Laboratory data

In the laboratory, Nb0.62Mo0.38 (Im-3m, McMillan) shows an electron–phonon coupling constant of 0.425. According to lab measurements, CaC6 (R-3m, McMillan) has an electron–phonon coupling constant of 0.71. In the laboratory, Re3B (Cmcm, orthorhombic centrosymmetric Cmcm, McMillan) shows an electron–phonon coupling constant of 0.64. According to lab measurements, Zr3Ir (I-42m, polycrystal, McMillan) has an electron–phonon coupling constant of 0.57. In the laboratory, NbB2 (P6/mmm, polycrystal, McMillan) shows an electron–phonon coupling constant of 0.36. In the laboratory, Mo3Sb7 (Im-3m, polycrystal, McMillan) shows an electron–phonon coupling constant of 0.57. According to lab measurements, Nb2TiMo (Im-3m, McMillan) has an electron–phonon coupling constant of 0.55. In the laboratory, NbTaTiV (Im-3m, McMillan) shows an electron–phonon coupling constant of 0.63. According to lab measurements, Re7B3 (P63mc, hexagonal non-centrosymmetric P63mc, McMillan) has an electron–phonon coupling constant of 0.54. In the laboratory, NbSeTe (P-3m1, McMillan) shows an electron–phonon coupling constant of 0.55. According to lab measurements, TaSnS2 (P63/mmc, polycrystal, McMillan) has an electron–phonon coupling constant of 0.57. According to lab measurements, Pb (Fm-3m, tunnelling) has an electron–phonon coupling constant of 1.55. According to lab measurements, NbAlNi2 (Fm-3m, McMillan) has an electron–phonon coupling constant of 0.52. In the laboratory, La7Rh3 (P63mc, McMillan) shows an electron–phonon coupling constant of 0.64. In the laboratory, Be22W (Fd-3m, McMillan) shows an electron–phonon coupling constant of 0.47. In the laboratory, LaIrSi3 (I4mm, ceramic, BaNiSn3-type tetragonal, McMillan) shows an electron–phonon coupling constant of 0.41. In the laboratory, NbTiZr (Im-3m, McMillan) shows an electron–phonon coupling constant of 0.874. In the laboratory, MgCNi3 (Pm-3m, McMillan) shows an electron–phonon coupling constant of 0.74. In the laboratory, PdTe2 (P-3m1, McMillan) shows an electron–phonon coupling constant of 0.572. In the laboratory, Ta0.9W0.1Se2 (R3m, 3-layer polytype, McMillan) shows an electron–phonon coupling constant of 0.61. According to lab measurements, Pd17Se15 (Pm-3m, by McMillan's formula from the critical temperature, on a polycrystal) has an electron–phonon coupling constant of 0.54. In the laboratory, Ta0.4Hf0.6 (Im-3m, McMillan) shows an electron–phonon coupling constant of 0.843. According to lab measurements, Nb6Zr (Im-3m, McMillan) has an electron–phonon coupling constant of 0.92. In the laboratory, NbGe2 (P6222, by McMillan's formula from the critical temperature, from the heat capacity, on a single crystal) shows an electron–phonon coupling constant of 0.51.